Eg(CuSCN) = 3.5 eV.

Ag2SrSiS4's bandgap is approximately 2.08 eV.

Consider ZnAl2S4, which has a bandgap of about 3.42 eV.

CuGaS0.5Se1.5 possesses a bandgap of 1.87 eV.

Al2S3 is a wide-gap material with a bandgap of 4.1 eV.

The conduction band of SnS0.83Se1.17 lies approximately 1.53 eV above its valence band.